The accepted value for the band gap of RbPb2Cl5 is 4.83 eV. Rb1.54Cu0.77Ti7.23O16's band gap is 2.35 eV. The conduction band of RbAuCl4 lies about 2.37 eV above its valence band. The valence and conduction bands of RbPb2Br4I are separated by around 2.94 eV. Rb2Ba(MoO4)2 is a wide-gap material whose band gap is 4.4 eV. What is the band gap of RbFe2As2? It has none, as it is a metal.